Table 8. Bandgap of some solids
Material	E_g (eV)
EuPd₂Sb₂	0
BaPd(SeO₃)₂	2.15
BiPd₂	0
K₂PdCl₄	1.83
YbPd₂Sn	0
PdRhO₂	0